WSe2 (P63/mmc, along c, 295 K) was studied experimentally, and its thermal conductivity equals 2.45 W/(m K).
Pb0.9Sn0.1Te0.6Se0.4 (Fm-3m, subtracted, 295 K) was studied experimentally, and its thermal conductivity equals 0.74 W/(m K).
TiO2 (I41/amd, film, 345 nm, in the basal plane, 295 K) was studied experimentally, and its thermal conductivity equals 13.9 W/(m K).
TlBiS2 (R-3m, 300 K) was studied experimentally, and its thermal conductivity equals 0.875 W/(m K).
KBr (Fm-3m, 300 K) was studied experimentally, and its thermal conductivity equals 3.4 W/(m K).
As measured, Pb0.995Cr0.005Se (Fm-3m, subtracted, 295 K) is found to have a thermal conductivity of 1.74 W/(m K).
As measured, GaSb (F-43m, 300 K) is found to have a thermal conductivity of 36 W/(m K).
As measured, ZnSe (F-43m, 295 K) is found to have a thermal conductivity of 17.31 W/(m K).
Pb0.9Sn0.1Te0.4Se0.6 (Fm-3m, subtracted, 295 K) was studied experimentally, and its thermal conductivity equals 0.76 W/(m K).
As measured, BN (P63/mmc, polycrystal, in the basal plane, 295 K) is found to have a thermal conductivity of 390 W/(m K).
As measured, ZnP2 (P41212, 300 K) is found to have a thermal conductivity of 14 W/(m K).
CdTe (F-43m, 295 K) was studied experimentally, and its thermal conductivity equals 5.714 W/(m K).
As measured, Gd2.964Pb0.036Fe5O12 (Ia-3d, 300 K) is found to have a thermal conductivity of 4 W/(m K).
AgGa5Te8 (I41/a, polycrystal, 295 K) was studied experimentally, and its thermal conductivity equals 0.54 W/(m K).
As measured, SrF2 (Fm-3m, 300 K) is found to have a thermal conductivity of 9.3 W/(m K).
As measured, Hf3Ni(CuS4)2 (Fd-3m, 298 K) is found to have a thermal conductivity of 0.79 W/(m K).